The band gap of Cu2HgSnSe4 is 0.17 eV.

ThAsSe has no band gap: it is a metal.

The valence and conduction bands of HfS1.2Se0.8 are separated by about 1.66 eV.

For Hf0.3Ti0.7Se2, Eg = 0.1 eV.